| Material | Eg (eV) |
|---|---|
| STO | 3.2 |
| titanium(IV) selenide | 0.08 |
| Ti0.995V0.005O2 | 3.21 |
| Ti70Nb30 | 0 |
| titanyl fluoride (TiOF2) | 2.97 |
| BaLa2Ti3O10 | 3.33 |
| Gd2Ti2S2O5 | 1.88 |
| TiSiRu2 | 0.24 |
| La2TiZnO6 | 3.9 |
| titanium silicon carbide (Ti3SiC2) | 0 |